BaTa2V2O11
Band gap: 2.36 eV

BaSn(PO4)2
Band gap: 3.65 eV

BaHgSnS4
Band gap: 2.77 eV

Ba2YInTe5
Band gap: 1.36 eV

BaTi(PO4)2
Band gap: 3.8 eV

BaZnSnSe4
Band gap: 1.88 eV

BaZnSnS4
Band gap: 3.25 eV

BaTeO3 (P21/m)
Band gap: 3.7 eV

Ba3In2Cu2Se2O5
Band gap: 1.32 eV

BaMn2As2
Band gap: 0.86 eV